The gap is 1.77 eV for BaCdGeSe₄, 0.75 eV for CeCd₃P₃, 0.53 eV for cadmium germanium diarsenide (CdGeAs₂) and 2.28 eV for Cd₂GaAgS₄.